Bandgap
- CuGa0.3Al0.7O2: 2.1 eV
- LaNi3Cu2: 0 eV